AgInO₂ exhibits a band gap of approximately 1.92 eV.

It takes about 3.67 eV to lift an electron across the band gap of Li₂TiTeO₆.